The band gap is 8.1 eV for YPO₄, 0 eV for Y₃Co, 0 eV for Y₃Pd, 0 eV for YSi₃Ni, 0 eV for YGa₂, 3.18 eV for AgYSiS₄, 0 eV for YSi₂, 0 eV for YC₂, 0 eV for IrOsY and 3.9 eV for Sr₂YNbO₆.